Band gap
- Pb2Nb2Se4O15: 3.15 eV
- Cs4PbI6: 3.38 eV
- CsPbCO3F: 4.15 eV
- Pb5Sb4S11: 1.32 eV
- Na8Pb2(Ge2S6)2: 2.43 eV
- PbIn6Te10: 1.08 eV